{"formula": "BaTiO3 (R3m): Relaxor (short-range polar order) transition temperature Tm, taken as the permittivity maximum at 1 kHz, of BaTiO3 with 7% Nb on the Ti site, compensated by Ti vacancies; Nb lowers it from the Curie temperature of pure BaTiO3 and long-range ferroelectric order is lost", "source": "experimental", "value [°C]": -50}
{"formula": "WO3 (P4/ncc, powder): Temperature of the structural transition from tetragonal to orthorhombic WO3 on cooling, with 2 mol% Nb2O5 in solid solution (Nb on 3.9% of the W sites). Nb lowers it from 730 °C in undoped WO3 (thermal analysis, on cooling), so the tetragonal phase survives to a lower temperature", "source": "experimental", "value [°C]": 440}